Reported measurements

Ba(FeAs)2 (I4/mmm): Approximate initial fall in the antiferromagnetic (and tetragonal-to-orthorhombic) transition temperature of BaFe2As2 for each percent of Fe replaced by Co, from 134 K in the undoped crystal; a positive value is a decrease, and the transition is no longer seen above 5.8% Co by measurement -> value 15 K per % of Fe replaced by Co